With an energy gap of about 2.6 eV, Mn3TeO6 is a semiconductor. Ca4Bi6O13 is a semiconductor with an energy gap of 2.82 eV.